Experimental results

NaMnF4 (P21/c) | measured | unit cell a = 5.736 Å, b = 4.892 Å, c = 5.748 Å